Nb3B4 has no bandgap: it is a metal. Nb3Br8 is a narrow-gap material whose bandgap is approximately 0.37 eV. It takes 3.71 eV to lift an electron across the bandgap of LiNb3O8. The bandgap of Nb3Si is 0 eV, as it is metallic.